Values from experiment

Researchers measured VCrMoO7 (P-1, of the Cr moments, at 5 K, by neutron diffraction, on a powder, for Cr) and found that its magnetic order is antiferromagnetic. When UGeS (P4/nmm, down to 4.2 K, by magnetic measurements) is measured, the magnetic order is antiferromagnetic. When CePdIn (P-62m, at 0.1 K, by magnetisation, on a single crystal) is measured, the magnetic order is antiferromagnetic. Researchers measured EuCuSb (P63/mmc, of the Eu moments, with up-up-down-down and helical phases coexisting, at 3 K, by neutron diffraction, on a single crystal, for Eu) and found that its magnetic order is antiferromagnetic.